For GdTe, the band gap is zero.

The accepted value for the band gap of AgGaTe2 is around 1.32 eV.

The band gap of SnSe0.9Te0.1 is approximately 0.76 eV.

Take the band gap of Rb2TeI6 to be approximately 1.43 eV.

Ga2SeTe2 has a wider band gap (1.27 eV) than Bi2Te2.1Se0.9 (0.33 eV).